The valence and conduction bands of Ga0.8In1.2Se3 are separated by 2.19 eV. GaInP2 ($E_g$ = 1.9 eV) is a semiconductor. How wide is the band gap in CuGaSe2? It's approximately 1.68 eV. What is the band gap of Ga? It has none, as it is a metal.